Table 2. Forbidden gap of some solids
Material	$E_g$ (eV)
Cu6Si6O24H12	3.8
copper(II) metaborate (CuB2O4)	4.0
copper magnesium tin sulfide	1.6
CsCu2Br3	3.89
CuLa3GeS7	2.57
CuSm3GeS7	2.29